Table 3. Band gap of some solids
Material	Eg (eV)
zinc monoarsenide (ZnAs)	0.9
CsZnErSe₃	2.63
Sr2Ni0.2Zn0.8TeO6	4.05
CsZnPrTe₃	2.12
Zn0.5Mg0.5Ga2O4	4.75
Cu1.96Zn0.99Ge0.28Si0.74Se4	1.86